Table 8. Band gap of some solids
Material	$E_g$ (eV)
DyVO4	3.72
DyOBr	5.41
DyMo6S8	0
Bi0.6Dy0.4VO4	2.62